The valence and conduction bands of LiVO3 are separated by around 3.1 eV. For NaLiZnS2, the forbidden gap is 3.41 eV. The forbidden gap in Li3CaMnN3 amounts to around 1.19 eV. Li2HfTeO6 is known to have a forbidden gap of approximately 3.98 eV. Li3InP2 possesses a forbidden gap of 1.99 eV. $E_g$(LiAlB14) = 1.82 eV.